Reported measurements

Fe3Si (Fm-3m): Lower bound on the solubility of Cr in Fe3Si when Cr replaces Fe (not Si), as x in Fe(3-x)Cr(x)Si; alloys richer in Cr split into Cr-doped Fe3Si and Cr3Si | measured | value 0.25 Cr atoms per formula unit